Table 3. Bandgap of some solids
Material	$E_g$ (eV)
silver bismuth ditelluride (AgBiTe2)	0.3
Mg3Sb1.1Bi0.9	0.24
bismuth disulfide (BiS2)	1.1
BiI0.3Br0.7	0.2
Bi2Fe4O9	2.1
Bi2InNbO7	2.7
bismuth sulfobromide	1.88
cesium bismuth bromide	2.54
BiPdTe	0
LaPdBi	0.05